| Material | E_g (eV) |
|---|---|
| UTeO | 0 |
| InTe | 0.22 |